For Y₂Rh₃Sn₅, the band gap is zero. Consider Cu2ZnSn0.1Ge0.9S4, which has a band gap of 2.2 eV.